Li0.016Ni0.984O exhibits a forbidden gap of 3.85 eV.

K2V3O8 has a 0.5 eV forbidden gap.

With a forbidden gap of 1.9 eV, Zn2Mo3O8 is a semiconductor.

The forbidden gap in Ti0.95Zr0.05O2 amounts to 2.81 eV.

The forbidden gap of C14H14N2O2 is approximately 2.5 eV.

The forbidden gap of KZn2BO3Cl2 is approximately 6.39 eV.